Some typical values of the band gap are 4.24 eV for C16H22Cl6F2N2Sn, 5.47 eV for C (diamond), 0 eV for KC8, 0 eV for UB2C, 0 eV for Ga2Mo2C, 0 eV for Ta2C, 0 eV for Pu2C3, 0 eV for ThC2, 2.5 eV for Al4SiC4 and 0 eV for La2C2I2.